| Crystal | E_g (eV) |
|---|---|
| KBiP₂S₆ | 2.3 |
| K0.8Fe1.6Se2 | 0.5 |
| KYGeS₄ | 3.15 |
| K₃AgSn₃Se₈ | 1.8 |
| KBa₂SnS₄Cl | 2.3 |
| KSb | 0.9 |